Band gap
- CsTaWO₆: 3.5 eV
- Sr₂MgMoO₆: 2.7 eV
- BiCuTeO: 0.4 eV
- Ca₅(PO₄)₂(SiO₄): 5.16 eV